| Compound | E_g (eV) |
|---|---|
| Sr₃Ti₂O₅F₄ | 3.51 |
| Ba0.42Sr0.58Si2 | 1.17 |
| SrGa₂S₄ | 4.4 |
| Sr₂ZnMoO₆ | 2.7 |
| SrIn₂O₄ | 3.6 |
| Sr₃GeOS₄ | 4.1 |